Table 2. Band gap of some solids
Material	$E_g$ (eV)
calcium monotelluride	4.1
CaPtIn2	0
calcium monoselenide	3.85
Ca2CdP2	1.98
calcium disilicide (CaSi2)	0
Ca4Bi6O13	2.82
potassium calcium niobate	3.5
CaFeOS	1.43
CaCe2S4	2.15
calcium fluoride	12.0